Consider Pb19As26S58, which has a band gap of approximately 1.59 eV.

With a band gap of 3.75 eV, Li2SrGeS4 is a wide-gap material.

E_g(Pb2P2S6) = 2.57 eV.

Sn4Se3S possesses a band gap of about 0.94 eV.